The band gap is 3.1 eV for Li₂SrSnS₄, 4.6 eV for LiCoPO₄, 3.97 eV for LiNb0.55Ta0.45O3, 3.07 eV for Li₂BaSnS₄, 2.42 eV for Li₂CoSnS₄ and 7.5 eV for Cs₂LiYCl₆.